Band gap
- GaTe0.65Se0.35: 1.8 eV
- SnS0.83Se1.17: 1.53 eV
- Ba₃SiSe₅: 2.58 eV
- Cs₂HgSn₃Se₈: 1.96 eV
- Cd₄GeSe₆: 1.77 eV
- AgTlSe₂: 0.72 eV